AgBi has no band gap: it is a metal.

Consider Ag2MoO4, which has a band gap of 3.38 eV.

The band gap in AgScO2 amounts to 3.8 eV.

With a band gap of approximately 1.38 eV, Ag2HgSnS4 is a semiconductor.